Values from experiment

[lab-measured] Ga2O3 (C2/m, the energy of the lowest exciton, at an unstated temperature, by spectroscopic ellipsometry, on a single crystal): optical gap = 4.9 eV